What is the gap of UIr₃? It has none, as it is a metal. UGa₂ is a metal, with no gap. U has a gap of 0 eV. It is a metal. UPtGa₅ has a gap of 0 eV. It is a metal. U₃Sb₄Co₃ is a metal, with no gap. For URhIn₅, the gap is zero. UPt₄Au is metallic, so its gap is 0 eV. U₃Bi₄Ni₃ is a narrow-gap material whose gap is about 0.1 eV. URu₂Si₂ has no gap: it is a metal. UFe₄P₁₂ has a 0.05 eV gap.